{"formula": "Ca3GeO (Imma, from a Tauc plot for a direct gap, at room temperature, by diffuse reflectance, on a pressed powder)", "source": "measured", "optical gap [eV]": 0.8}
{"formula": "Cs2NaSmCl6 (Fm-3m, nanostructure, UV-vis absorption)", "source": "measured", "optical gap [eV]": 4.71}
{"formula": "AgHgAsS3 (Cc, at an unstated temperature)", "source": "measured", "optical gap [eV]": 1.9}
{"formula": "CrI3 (C2/m, transmittance and reflectance, 300 K)", "source": "measured", "optical gap [eV]": 1.14}
{"formula": "MoS1.8Se0.2 (P63/mmc, 1 layer, photoluminescence)", "source": "measured", "optical gap [eV]": 1.83}
{"formula": "MoSe2 (P-6m2, film, 1 layer, photoluminescence, 8 K)", "source": "measured", "optical gap [eV]": 1.63}
{"formula": "Se (P21/c, optical absorption edge)", "source": "measured", "optical gap [eV]": 2.25}
{"formula": "WSe2 (P-6m2, film, 2 layers, photoluminescence)", "source": "measured", "optical gap [eV]": 1.55}
{"formula": "CeKSe4 (P4/nbm, at an unstated temperature, by UV-vis reflectance)", "source": "measured", "optical gap [eV]": 1.54}